Consider Cu2ZnSnS1.84Se2.16, which has a bandgap of 1.27 eV. Ru2UZn20 is a metallic conductor, and has no bandgap. CsZnYSe3 is characterized by a bandgap of approximately 2.41 eV. The conduction band of K2ZnS2 lies around 3.9 eV above its valence band.